Band-gap energy
- Ba2As2S5: 2.02 eV
- NbMo6S8: 0 eV